Gap
- Ti0.9688V0.0312O2: 3.22 eV
- MgNb2O6: 4.2 eV
- SmHfO2N: 2.85 eV
- Zn3V2TeO10: 2.96 eV
- Sr0.97La0.03TiO3: 3.12 eV
- La2TeO6: 4.3 eV